With a band gap of 0.36 eV, indium arsenide (InAs) is a narrow-gap material. InNi3 is metallic, so its band gap is 0 eV. $E_g$(CuGa0.95In0.05Se2) = 1.65 eV. Indium mononitride is known to have a band gap of 0.7 eV. Y2InSbO7 is a semiconductor whose band gap is 2.62 eV. Another example is Al1.04In0.96P2, with a band gap of about 2.3 eV.